Hg3Zr has no band gap: it is a metal.

The valence and conduction bands of PbHg3Ti4O12 are separated by 2.12 eV.

C4H19Cs19Hg7N4Se19 is a semiconductor. Its band gap is approximately 2.1 eV.

BaHgSnS4 (E_g = 2.77 eV) is a semiconductor.

Cd2Hg2Br2S2 is known to have a band gap of 2.41 eV.

The valence and conduction bands of Cs2HgSn3Se8 are separated by 1.96 eV.